| Material | Band gap (eV) |
|---|---|
| Li2MnO3 | 2.17 |
| lithium zinc nitride | 1.98 |
| Li0.5Zn0.5Ge1.5Ga0.5N3 | 3.27 |
| Li0.6Ag0.4GaS2 | 3.4 |
| Li4CdGe2S7 | 3.6 |
| LiVCuO4 | 2.15 |